Some typical values of the energy gap are 0.89 eV for Cu0.55Ag0.4InTe2, 2.04 eV for CCOC, 1.62 eV for Cu3GdS3 and 2.06 eV for BaScCuS3.